For Ca3B6Rh8, the bandgap is zero.

For Rh3La7, the bandgap is zero.

RhSe3's bandgap is about 0.7 eV.

HfRh has no bandgap: it is a metal.

LaRhSn has no bandgap: it is a metal.

The bandgap of PuRh2 is 0 eV, as it is metallic.